What is the bandgap of TiTe₂? It has none, as it is a metal.

It takes 3.22 eV to lift an electron across the bandgap of BaTiO₃.

TiSi is a metal (Eg = 0 eV).

Another example is Gd₂TiZnO₆, with a bandgap of approximately 3.8 eV.

Sr₃Ti₂O₅F₄ is known to have a bandgap of approximately 3.51 eV.

Nb0.875Ti0.125 has no bandgap: it is a metal.